Experimental results

[experimental] Fe3S4 (C2/m): unit cell = b = 3.42 Å